Some typical values of the band-gap energy are 4.95 eV for C4H8N2O3, 2.04 eV for KBiO3, 2.82 eV for Zn0.9Ga0.1N0.1O0.9, 3.9 eV for CuSeO3, 2.6 eV for RbPb2Nb3O10 and 0.65 eV for VO2.